Table 4. Band-gap energy of some solids
Material	Eg (eV)
SmHfO2N	2.85
HfSiS	0